Values from experiment

composition & method & spin stiffness [meV Å²] \\
\hline
Fe (Im-3m, extrapolated to 0 K, by neutron scattering) & experiment & 330 \\
Co2MnSi (Fm-3m, at room temperature, by Brillouin light scattering, on epitaxial films) & experiment & 575 \\